- SnO2 (P42/mnm, film, Tauc plot): band gap (measured) 3.67 eV